ZnCr2Se4 is characterized by an energy gap of about 1.28 eV.

Na8Mn2(Ge2Se6)2 is a semiconductor whose energy gap is around 1.95 eV.

PbSeO4 is a wide-gap material. Its energy gap is 4.3 eV.

SiSe2 possesses an energy gap of about 2.4 eV.

The valence and conduction bands of HgCr2Se4 are separated by 0.84 eV.

Cs4GeP4Se12 has an energy gap of about 2.0 eV.